InGaZn₉O₁₂
Band gap: 3.02 eV

Cu0.645Ga0.615Ge0.38S2
Band gap: 2.28 eV

NiGa₂S₄
Band gap: 1.5 eV

Li0.2Zn0.8Ge1.2Ga0.8N3
Band gap: 3.16 eV